Values from experiment

As measured, Zn0.9Be0.1Se (F-43m, 295 K) is found to have a thermal conductivity of 6.056 W/(m K).
As measured, Mg2Ge0.2Si0.8 (Fm-3m, 300 K) is found to have a thermal conductivity of 3.55 W/(m K).
As measured, NiS2 (Pa-3, polycrystal, 300 K) is found to have a thermal conductivity of 6.7 W/(m K).
CaF2 (Fm-3m, 295 K) was studied experimentally, and its thermal conductivity equals 9.2 W/(m K).
Eu2ZnSb2 (P63/mmc, polycrystal, 97% dense, subtracted, 300 K) was studied experimentally, and its thermal conductivity equals 0.42 W/(m K).
Yb2SiO5 (C2/c, polycrystal, 295 K) was studied experimentally, and its thermal conductivity equals 2.2 W/(m K).
As measured, Te (P3221, polycrystal, 98% dense, subtracted, 295 K) is found to have a thermal conductivity of 1.6 W/(m K).
As measured, HfCoSb (F-43m, polycrystal, 300 K) is found to have a thermal conductivity of 14.5 W/(m K).
SiO2 (P3121, along c, 295 K) was studied experimentally, and its thermal conductivity equals 10.8 W/(m K).
As measured, Pb0.6Sn0.4Te0.8Se0.2 (Fm-3m, subtracted, 295 K) is found to have a thermal conductivity of 0.47 W/(m K).
SrCO3 (Pnma, polycrystal, 99% dense, 304 K) was studied experimentally, and its thermal conductivity equals 1.34 W/(m K).
Ca3(CoO3)2 (R-3c, 295 K) was studied experimentally, and its thermal conductivity equals 1.7 W/(m K).
As measured, CrN (Fm-3m, polycrystal, 285 K) is found to have a thermal conductivity of 2 W/(m K).
Si (Ia-3, polycrystal, 300 K) was studied experimentally, and its thermal conductivity equals 20 W/(m K).
As measured, Se (P3221, along c, 300 K) is found to have a thermal conductivity of 4.52 W/(m K).
As measured, KLu(WO4)2 (C2/c, along a, 300 K) is found to have a thermal conductivity of 3.06 W/(m K).